Band gap
- MnAl6: 0 eV
- LuNiAl: 0 eV
- BaAl2B2O7: 6.19 eV
- Sr3AlSb3: 0.7 eV
- Li3AlP2: 2.75 eV
- MoAl2: 0 eV
- UCoAl: 0 eV
- Al5C3N: 2.2 eV
- AlPt: 0 eV
- CaMg2AlN3: 3.54 eV